What is the energy gap of Nb2Pt? It has none, as it is a metal. Nb3Pb is a metal, with no energy gap. Hf0.75Nb0.25 is a metal (Eg = 0 eV). Eg(Nb2Sn2O7) = 2.3 eV. For RbPb2Nb3O10, Eg = 2.6 eV. The energy gap of potassium triniobate (KNb3O8) is 3.7 eV.